When PH12C4Br (P63mc, 295 K) is measured, the unit cell is a = 7.022 Å, c = 10.032 Å, 11.90 Å³ per atom.